Zn3In2S6
Forbidden gap: 2.81 eV

GdMo6S8
Forbidden gap: 0 eV

Cu3LuS3
Forbidden gap: 1.5 eV

HfS0.8Se1.2
Forbidden gap: 1.54 eV

BaCoSO
Forbidden gap: 1.3 eV

PtSbS
Forbidden gap: 0 eV